Experimental results

Q: What optical gap has been measured for Sr2CaMoO6 (P21/c, at room temperature, from the onset of optical absorption)?
A: 2.7 eV.

Task: give the experimental result for K1.001Sr0.998Ce0.001PO4 (Pnma, host exciton peak in synchrotron VUV luminescence excitation spectrum, 25 K).
Answer: optical gap 7.65 eV

Task: give the experimental result for C16H22Br6F2N2Sn (P-1).
Answer: optical gap 2.58 eV

Task: give the experimental result for SnS2 (P-3m1, piezoreflectance, 300 K).
Answer: optical gap 2.29 eV